Cd₂GaAgS₄ is a semiconductor. Its bandgap is 2.28 eV. Zn₃Ga₂Te₆ possesses a bandgap of 1.53 eV. LiGaTe₂ is known to have a bandgap of 2.31 eV. Take the bandgap of AgGa0.5In0.5Se2 to be approximately 1.4 eV. Consider Na₂Ga₂GeS₆, which has a bandgap of around 3.29 eV. Eu₂Ga₃Ir is metallic, so its bandgap is 0 eV.